What is the forbidden gap of KSb? It is 0.9 eV.

The forbidden gap is 4.32 eV in K2Pb3C3O9F2, against 3.15 eV in KYGeS4.

The accepted value for the forbidden gap of Na0.3K0.7Ag2PS4 is approximately 2.89 eV.